The energy gap is 0 eV for CuCo₂S₄, 2.89 eV for Na0.3K0.7Ag2PS4, 1.87 eV for CuGaS0.5Se1.5, 2.43 eV for Tm₂S₃, 2.38 eV for MgDy₂S₄, 0.38 eV for NbS₃ (P21/m), 1.22 eV for Pb0.8Sn0.2S, 3.0 eV for MnPS₃, 2.01 eV for Ag₆PS₅Cl and 1.4 eV for TlS₂.